Hg₄Na has no band gap: it is a metal.

How wide is the band gap in Na₂Ga₂SnS₆? It's around 2.29 eV.

Cs₂NaYI₆ exhibits a band gap of approximately 3.65 eV.

What is the band gap of NaBiMoWO₈? It is around 3.24 eV.

BiNa is metallic, so its band gap is 0 eV.

The band gap in NaVO₃ amounts to around 3.1 eV.